Experimental results

Li (Im-3m, polycrystal, 298 K): Resistivity of bcc Li at 298 K under 1.172 GPa of hydrostatic pressure, up from 9.42e-8 Ohm m at zero pressure | measured | value 10.01 1e-8 Ohm m
Na (Im-3m, 273 K): Electrical resistivity of bcc sodium at 273 K under a hydrostatic pressure of 0.490 GPa; pressure lowers it from about 4.3e-8 Ohm m at zero pressure | measured | value 3.225 1e-8 Ohm m
Na (Im-3m, 303 K): Electrical resistivity of bcc sodium at 303 K under a pressure of 0.490 GPa; pressure lowers it from about 5e-8 Ohm m at zero pressure | measured | value 3.695 1e-8 Ohm m
Na (Im-3m, 30 K): Ideal (phonon) resistivity of hcp Na at 30 K, lower than the 0.0736e-8 Ohm m of bcc Na at the same temperature; pure-phase values extracted from resistance measured on partly transformed bcc/hcp samples | measured | value 0.0583 1e-8 Ohm m
Rb (Im-3m, 273.15 K): Resistivity of solid bcc Rb at 273.15 K under 0.49 GPa of hydrostatic pressure (uniform compression, not biaxial strain); compression lowers it from 12.71e-8 Ohm m at zero pressure in the same run | measured | value 6.41 1e-8 Ohm m
K (Im-3m, 273 K): Electrical resistivity of solid potassium at 273 K under a hydrostatic pressure of 0.49 GPa, down from 6.453e-8 Ohm m at zero pressure | measured | value 3.133 1e-8 Ohm m